BaCdSbF (P4/nmm, 200 K) was studied experimentally, and its unit cell equals a = 4.579 Å.